CsInSn2Se6
Band gap: 1.78 eV

CsBiGeS4
Band gap: 2.28 eV

Cs2Hg6S7
Band gap: 1.63 eV

La5Ti2CuS5O7
Band gap: 1.9 eV

BaSr2Sc2Cu2S2O5
Band gap: 3.21 eV

Cu3GdS3
Band gap: 1.62 eV